The gap of RuTi is 0 eV, as it is metallic.

LaRuSn3 is a metal (E_g = 0 eV).

E_g(RuS1.96) = 1.38 eV.

Cr5Ru3 is a metal, with no gap.

LaRu2P2 is a metal (E_g = 0 eV).

SrRu4Sb12 is metallic, so its gap is 0 eV.